For Zn0.33Cd0.67Se, the band gap is around 1.99 eV.

With a band gap of 4.88 eV, Li₂Cd₃(SeO₃)₄ is a wide-gap material.

Another example is Cd₃PCl₃, with a band gap of 2.7 eV.

Hg0.8Cd0.2Te is a narrow-gap material with a band gap of about 0.17 eV.

Cd₃P₂ and Ba₂CdTeO₆ have band gaps of 0.55 and 3.3 eV, respectively.